Band gap
- BaPrCuS3: 2.1 eV
- Pr3WO6Cl3: 3.34 eV